- Na2SO3 (P-3, powder, at 589 nm, in the basal plane): refractive index (experimental) 1.6
- Rb2PtCl6 (Fm-3m, powder, at 589 nm): refractive index (experimental) 1.8
- ScAlMgO4 (R-3m, at 900 nm, YbFe2O4 type, along c): refractive index (experimental) 1.8
- CaMg0.97Fe0.03SiO4 (Pnma, at 589 nm, least principal value): refractive index (experimental) 1.6
- Te (P3221, at 8000 nm, in the basal plane): refractive index (experimental) 4.8
- Al0.219Ga0.781As (F-43m, at 1550 nm, zinc blende, 293 K): refractive index (experimental) 3.3
- Cd(NH3)2Cl2 (Cmm2, at 589 nm, least principal value): refractive index (experimental) 1.7
- LiTaO3 (R3c, along c): refractive index (experimental) 2.2
- Ca5P3O12F (P63/m, powder, at 589 nm, in the basal plane): refractive index (experimental) 1.6
- Al0.657Ga0.343N (P63mc, at 632.8 nm, in the basal plane): refractive index (experimental) 2.2
- CsGaTiO4 (Pbcm, at 589 nm, least principal value): refractive index (experimental) 1.8
- C2H10N2O5 (P21212, at 589 nm, least principal value): refractive index (experimental) 1.4
- SrTiO3 (Pm-3m, at 2000 nm): refractive index (experimental) 2.3
- Ba0.978Ca0.025Mg0.977Fe0.016Mn0.004C2O6 (R-3c, at 589 nm, along c, 298 K): refractive index (experimental) 1.5
- K2SeO4 (Pnma, at 589 nm, middle principal value): refractive index (experimental) 1.5
- HgO (Pnma, at 671 nm, greatest principal value): refractive index (experimental) 2.6
- K0.87Na0.13AlSiO4 (P63, in the basal plane): refractive index (experimental) 1.5
- MgSb2(H4O3)6 (P3, at 589 nm, along c): refractive index (experimental) 1.6
- PbCO3 (Pnma, along c): refractive index (experimental) 2.1
- MgCO3 (R-3c, powder, at 589 nm, in the basal plane): refractive index (experimental) 1.7
- CdGa2Te4 (I-4): refractive index (experimental) 3
- K2TiF6 (P-3m1, powder, at 589 nm, along c): refractive index (experimental) 1.5
- Al0.9Ga0.1As0.06Sb0.94 (F-43m, at 1550 nm, 300 K): refractive index (experimental) 3.3
- Si (Fd-3m, at 10000 nm, diamond cubic, 10 K): refractive index (experimental) 3.4